formula, source, unit cell
"Na2ZnGe2Se6 (I4/mcm, 293 K)", experimental, "a = 7.757 Å, c = 18.734 Å, 25.62 Å³ per atom"
"N2H8PO3F (Pna21, 293 K)", experimental, "a = 7.952 Å, b = 11.336 Å, c = 6.035 Å, 9.07 Å³ per atom"
NpPd3 (Pm-3m), experimental, "a = 4.069 Å, 16.84 Å³ per atom"
CaNiP2O7 (P-1), experimental, 11.32 Å³ per atom